compound	direction of the moments (experimental)
GdCuSn (P63mc, at a low temperature, by Mössbauer spectroscopy)	along c
UGePt (Imm2, turning in a cycloid)	in the plane of the 4.33 Å and 7.52 Å axes
Fe12P7Tb2 (P-6, of the Tb moments, by neutron diffraction, on a powder, for Tb)	in the basal plane
CePdGa6 (P4/mmm, down to 1.8 K, by magnetic susceptibility, on a single crystal)	along c
Fe3Pb4ClO8 (P4/mmm, at 10 K, by neutron diffraction, on a powder)	in the basal plane
CuMnO2 (C2/m, of the Mn moments, in a triclinic distortion of the monoclinic structure, for Mn)	mainly along the long Mn–O bonds
LiYbF4 (I41/a, at 0.05 K, by neutron diffraction, on a powder)	in the basal plane
CeMnSi (P4/nmm, of the Mn moments, for Mn)	in the basal plane
CoCl2 (R-3m, by neutron diffraction)	in the basal plane, along [210]
NdTe (Fm-3m, at 4.2 K, by neutron diffraction)	along [111]
IrSnU (P-62m, by Mössbauer spectroscopy)	along c
Gd2Ti2O7 (Fd-3m, at a low temperature, by Mössbauer spectroscopy)	perpendicular to each Gd site's local [111] axis
CoNdSi (P4/nmm, of the Nd moments, at 2 K, by neutron diffraction, on a powder, for Nd)	in the basal plane
VNb3S6 (P6322)	in the basal plane
GePrRu (P4/nmm, of the Pr moments, by neutron diffraction, for Pr)	along c
BaLa2MnS5 (I4/mcm, at 7 K, by neutron diffraction, on a powder)	along c
USb (Fm-3m, in a triple-k structure)	along local ⟨111⟩ directions
HoSb (Fm-3m, at a low temperature, by neutron diffraction)	along [100]
CaMnGe (P4/nmm, by neutron diffraction)	tilted 30° from c
CaIrO3 (Cmcm, at 10 K, by resonant x-ray diffraction and symmetry, on a single crystal)	along the 7.3 Å axis
CeRhAl4Si2 (P4/mmm, at 3.2 K, by neutron diffraction, on a powder)	along c
Mn(BiTe2)2 (R-3m, from the anisotropic magnetic susceptibility, on a single crystal)	along c
RbMnBi (P4/nmm, at 4.2 K, by neutron diffraction, on a powder)	along c
CrCl3 (R-3)	in the basal plane